Values from experiment

compound, source, value [Pb fraction x of the cation sites]
"SnSe (Pnma): Solubility limit of PbSe in orthorhombic SnSe: the largest Pb fraction x (approximate) of single-phase layered Sn1-xPbxSe in the bulk phase diagram, beyond which a two-phase region with rock-salt PbSnSe begins", experimental, 0.25